Laboratory data

composition & method & unit cell \\
\hline
LiMg3P3O11 (Pnma, 298 K) & experiment & a = 9.039 Å, b = 10.607 Å, c = 8.306 Å, 11.06 Å³ per atom \\
Mn(ReO4)2 (P-3m1, 295 K) & experiment & c = 6.075 Å \\